Bi2Pt is metallic, so its energy gap is 0 eV. K2PtI6 is known to have an energy gap of 1.36 eV. What is the energy gap of ScPt2? It has none, as it is a metal. PtS is a semiconductor whose energy gap is about 0.64 eV. U2PtC2 is metallic, so its energy gap is 0 eV. What is the energy gap of EuPt4Ge12? It has none, as it is a metal. Pt is a metal, with no energy gap. What is the energy gap of PtSi? It has none, as it is a metal. UPt2 is metallic, so its energy gap is 0 eV. What is the energy gap of Tl2Pt3? It has none, as it is a metal.